| Compound | $E_g$ (eV) |
|---|---|
| SiSe2 | 2.4 |
| LiSi2N3 | 6.4 |